Experimental results

CdSiP2 (I-42d, at 1067 nm, in the basal plane) by measurement -> refractive index 3.2
Ga2O3 (R-3c, film, along c) by measurement -> refractive index 1.9
TiO2 (P42/mnm, at 1014 nm, in the basal plane, 293 K) by measurement -> refractive index 2.5
K0.87Na0.13AlSiO4 (P63, along c) by measurement -> refractive index 1.5
BHO2 (P21/c, at 589 nm, greatest principal value) by measurement -> refractive index 1.6
AlHO2 (Pnma, at 589 nm, greatest principal value) by measurement -> refractive index 1.8
K2SO4 (Pnma, powder, at 589 nm, middle principal value) by measurement -> refractive index 1.5
Fe1.05Mn0.01Ge0.96H6O6 (P42/n, at 589 nm, along c) by measurement -> refractive index 1.7
Ca2SiO4 (P21/c, at 589 nm, greatest principal value) by measurement -> refractive index 1.7
SnS (Pnma) by measurement -> refractive index 3.6
LiNiPO4 (Pnma, at 632.8 nm, least principal value) by measurement -> refractive index 1.7
CaMoO4 (I41/a, at 2000 nm, in the basal plane) by measurement -> refractive index 1.9